C8H22N2O20
Band-gap energy: 4.01 eV

rubidium hydride (RbH)
Band-gap energy: 4.91 eV

cysteine
Band-gap energy: 4.68 eV

K3GeS3(OH)(H2O)
Band-gap energy: 3.7 eV

H2
Band-gap energy: 15.0 eV

yttrium(III) hydride (YH3)
Band-gap energy: 2.45 eV